Pb₉Sb₂₂S₄₂ (E_g = 1.48 eV) is a semiconductor. Pb0.83Sn0.17Se is a narrow-gap material. Its band gap is approximately 0.11 eV. Pb0.94Sn0.06Se0.94Te0.06 exhibits a band gap of 0.16 eV. Another example is calcium orthoplumbate (Ca₂PbO₄), with a band gap of approximately 2.94 eV. Lead dibromide has a wider band gap (4.23 eV) than lead chromate (2.3 eV). The band gap of Pb0.67La0.22TiO3 (3.26 eV) is narrower than that of lead hafnate (3.4 eV). It takes around 2.43 eV to lift an electron across the band gap of Na₈Pb₂(Ge₂S₆)₂. Pb₃Sb₈S₁₅ is characterized by a band gap of around 1.6 eV.